When C8H5FO4 (P21/m, 297 K) is measured, the unit cell is 10.71 Å³ per atom. Researchers measured TaSe3 (P21/m, 295 K) and found that its unit cell is b = 3.496 Å. Researchers measured YbFeCu (Fd-3m) and found that its unit cell is a = 7.277 Å. When Co2.8Al0.2O4 (Fd-3m) is measured, the unit cell is a = 8.086 Å. Researchers measured CaTiO3 (Pnma, 295 K) and found that its unit cell is a = 5.443 Å. Researchers measured Sr7Cu44As23 (Fm-3m, 295 K) and found that its unit cell is a = 16.747 Å, 15.87 Å³ per atom. Researchers measured Li2ZnGeSe4 (Pc, 296 K) and found that its unit cell is 23.15 Å³ per atom. Researchers measured Cs2P2PbO7 (P-1, 296 K) and found that its unit cell is 18.04 Å³ per atom.